Table 3. Bandgap of some solids
Material	$E_g$ (eV)
KCu3S2	1.46
KSr4B3O9	3.91
KNiF3	6.2
KSbP2S6	2.9
K2SnAs2S6	1.89
KAgCdS2	1.92